It takes about 0.92 eV to lift an electron across the gap of ZnAs₂.

MnAs is metallic, so its gap is 0 eV.

The accepted value for the gap of KHgAs is 0.14 eV.

As0.7P0.3 (Eg = 0.28 eV) is a narrow-gap material.